Values from experiment

[experimental] B4NdRh4 (P42/nmc): superconducting temperature = 5.4 K
[experimental] SrSnP (P4/nmm, by heat capacity, on a single crystal): superconducting temperature = 2.3 K
[experimental] Pt2Si2Y (P4/nmm): superconducting temperature = 1.5 K
[experimental] La7Ni3 (P63mc, by magnetisation, on a polycrystal): superconducting temperature = 2.3 K
[experimental] Nb5OPt3 (P63/mcm): superconducting temperature = 3.8 K
[experimental] ErB4Rh4 (Ccce): superconducting temperature = 4.3 K
[experimental] YbPd2Sn (Fm-3m, by ac magnetic susceptibility, on a polycrystal): superconducting temperature = 2.4 K
[experimental] InHg (R-3m, by an induced-current method): superconducting temperature = 3.8 K
[experimental] Nb5GaSn2 (I4/mcm, on a single crystal): superconducting temperature = 1.8 K
[experimental] ZrOsP (P-62m, the upper end of a transition 1.7 K wide, by ac magnetic susceptibility, on a sintered polycrystal): superconducting temperature = 7.4 K
[experimental] TaPbS2 (P63/mmc, on a single crystal): superconducting temperature = 2.6 K
[experimental] Ag5Pb2O6 (P-31m): superconducting temperature = 0.052 K
[experimental] Ge5La (Immm, by magnetic susceptibility and resistivity, on a powder): superconducting temperature = 7 K
[experimental] LaIr2Si2 (P4/nmm): superconducting temperature = 1.6 K
[experimental] CaBi2 (Cmcm, from the heat capacity, on a single crystal): superconducting temperature = 2 K
[experimental] NaAlSi (P4/nmm, from the heat capacity, on a single crystal): superconducting temperature = 6.8 K